Bandgap
- TbV2BiO8: 2.62 eV
- GdFe2BiO6: 1.8 eV
- bismuth selenobromide (BiSeBr): 1.5 eV
- BiMn2O5: 1.2 eV
- BiOBr0.125I0.875: 1.75 eV
- Bi0.6Sb1.4Te3: 0.18 eV
- Cs3Bi0.4Sb1.6Br9: 2.47 eV
- Bi3Fe: 0 eV
- CuBiSCl2: 1.44 eV
- AgBiSeO: 0.95 eV